Reported measurements

Sb2S3 (Pnma): Decrease of the optical band gap per GPa of hydrostatic pressure (not uniaxial stress), averaged from ambient (1.73 eV) to about 15 GPa (0.68 eV) across kinks near 4 and 11 GPa; positive means the gap narrows on compression by measurement -> value 0.07 eV/GPa
TlInSe2 (I4/mcm): Pressure coefficient dEg/dP of the direct band gap of TlInSe2 under hydrostatic pressure (negative means the gap narrows as pressure rises) by measurement -> value -0.11 eV/GPa
GaSe (P-6m2, epsilon (2H) layered polytype, 294 K): indirect gap (Gamma to M) by measurement -> value -0.12 eV/GPa
GaSe (P-6m2, epsilon (2H) layered polytype): indirect absorption edge by measurement -> value -0.11 eV/GPa